The band gap is 0 eV for RuSiTa, 1.25 eV for RuS1.90, 0 eV for Mo0.5Ru0.5, 0 eV for BiRu, 0 eV for LaRu4As12, 0.4 eV for Sr(RuO3)2, 1.3 eV for RuS2, 1.29 eV for RuS1.92, 0.1 eV for LiAg3(RuO3)2 and 0 eV for PrRu4Sb12.